[measured] CaTa4O11 (P6322): Nb fraction Nb/(Nb+Ta) on the seven-coordinate (pentagonal bipyramidal) Ta site in Ca(Ta2.82Nb1.18)O11, against 0.273 on the octahedral Ta site: Nb slightly prefers the seven-coordinate site: value = 0.302 site fraction